Some typical values of the band gap are 2.35 eV for SrCaTa2(NO2)2, 4.81 eV for Sr4Ta2O9, 3.4 eV for Ba0.5Sr0.5Nb2O6, 6.1 eV for SrY2O4, 1.6 eV for Sr(ZnN)2 and 3.39 eV for SrMnGe2O6.